CeRh3C is a metal ($E_g$ = 0 eV). CeRhIn5 has no bandgap: it is a metal. Bi3Rh is a metallic conductor, and has no bandgap. The bandgap of RhSe2 is around 0.6 eV. Another example is ZnRh2O4, with a bandgap of 2.2 eV. What is the bandgap of ErB4Rh4? It has none, as it is a metal.